Band gap
- NdSe: 0 eV
- RbNdTa2O7: 4.54 eV
- NdGaO3: 3.8 eV
- CsNdTa2O7: 4.4 eV
- NdHfO2N: 3.4 eV
- NdSF: 2.6 eV